How wide is the gap in RbMoO₃(IO₃)? It's 3.1 eV.

With a gap of about 1.6 eV, VMoO₅ is a semiconductor.

CeMo₂Si₂C has no gap: it is a metal.

Mo₃Re is metallic, so its gap is 0 eV.

For MoTe₂, the gap is about 1.0 eV.

For YMoB₄, the gap is 0.28 eV.